Cu (Fm-3m, polycrystal): Gibbs energy of grain-boundary segregation of Bi in Cu, per mole of Bi, for exchanging a Bi atom in the bulk with a Cu atom in the boundary (negative favours the boundary), from a prewetting-model fit to Auger data for 7-150 at. ppm Bi at 400-1050 degC | experimental | value -55 kJ/mol